Values from experiment

SiO2 (P41212) by measurement -> unit cell a = 4.973 Å, c = 6.926 Å, 14.27 Å³ per atom
Na5CoHO4 (Pnma) by measurement -> unit cell a = 9.885 Å, b = 10.139 Å, c = 11.863 Å, 13.51 Å³ per atom
C24H18N6 (P-1, 298 K) by measurement -> unit cell a = 6.899 Å, b = 8.655 Å, c = 9.67 Å
Ce3InN0.92 (Pm-3m) by measurement -> unit cell a = 5.049 Å